The bandgap of Zn3P2 (1.5 eV) is narrower than that of Zn2TiO4 (3.44 eV).

K2ZnSe2's bandgap is 3.4 eV.

The accepted value for the bandgap of CsYbZnS3 is approximately 2.61 eV.